What is the band gap of NaCu2O2? It is 2.25 eV. Cu1.96Zn0.99Ge0.28Si0.74Se4 has a 1.86 eV band gap. Consider CuGa3Se5, which has a band gap of 1.82 eV. Hf3Co(CuS4)2 has a 0.22 eV band gap. Cu2ZnSnS0.92Se3.08 is characterized by a band gap of around 1.19 eV. Cu3SbSe4 is a narrow-gap material whose band gap is 0.31 eV.